CdAg2(PS3)2 is a semiconductor with a band gap of around 2.49 eV. In3As1.989P1.011 is known to have a band gap of about 0.7 eV. Copper selenophosphate (Cu3PSe4) exhibits a band gap of about 1.35 eV. For Eu(CdP)2, the band gap is 1.23 eV. For rhodium monophosphide, the band gap is zero. With a band gap of around 2.7 eV, Cd3PCl3 is a semiconductor.